| Compound | Forbidden gap (eV) |
|---|---|
| Ti₂Nb | 0 |
| titanium trisulfide (TiS₃) | 1.07 |
| Ti₃Bi | 0 |
| TiRh₃ | 0 |
| FeTi | 0 |
| Cs₂TiBr₂I₄ | 1.04 |
| Gd₄Ti(SeO)₄ | 0.38 |
| Bi₆Fe₂Ti₃O₁₈ | 2.5 |
| calcium titanium oxide | 3.5 |
| magnesium dititanate (MgTi₂O₅) | 3.6 |